Ta2Re3 is a metallic conductor, and has no band gap. The band gap of CsTaN2 is around 2.2 eV. The band gap of Sr0.95Ti0.995Cu0.005O3 (3.3 eV) is narrower than that of SrCdSiS4 (3.61 eV). Going from SrNdCuS3 to SrCdSnS4, the band gap rises from 1.94 eV to 2.05 eV. For Sr(SbO3)2, the band gap is 5.0 eV. Strontium bismuth niobium oxide is a wide-gap material. Its band gap is around 3.43 eV. Take the band gap of K2SrTa2O7 to be around 3.8 eV. Ba0.35Sr0.65Si2 is characterized by a band gap of 1.15 eV.